| Material | $E_g$ (eV) |
|---|---|
| aluminium hydride | 3.72 |
| Al₂Cu | 0 |